The band gap is 3.27 eV for Rb₇Sb₃Cl₁₆, 2.36 eV for CsPbBr2.7Cl0.3, 2.0 eV for VOCl, 2.91 eV for CsEuCl₃, 2.26 eV for CsSnCl1.5Br1.5 and 3.5 eV for SrBiClO₂.